BaMgF4 is an insulator with a band gap of 9.5 eV. The accepted value for the band gap of K3WO3F3 is about 4.3 eV. Take the band gap of C28H20F4N6 to be around 0.81 eV. The band gap in C20H6F12N2S2 amounts to approximately 2.91 eV. How wide is the band gap in CF0.5? It's approximately 2.2 eV. For AgF, the band gap is approximately 2.8 eV.